LaTmS₃ and thulium(III) oxide (Tm₂O₃) have bandgaps of 1.6 and 5.4 eV, respectively.